The bandgap is 1.99 eV in Li3InP2, against 1.0 eV in YP.

Ga0.2In0.8P possesses a bandgap of 1.54 eV.

YRu4P12 has no bandgap: it is a metal.

Ca2CdP2 is a semiconductor. Its bandgap is around 1.98 eV.

Consider MnPSe3, which has a bandgap of approximately 2.27 eV.